The band gap is 1.58 eV for CaCd2P2 and 0.53 eV for cadmium germanium arsenide.